Some typical values of the gap are 1.8 eV for InSb₂S₄Cl, 0 eV for InNi₃, 1.22 eV for CuIn2Se3.5, 1.12 eV for In8S2.82Te12.18, 1.38 eV for In₂FeS₄ and 0.86 eV for HgIn₂Te₄.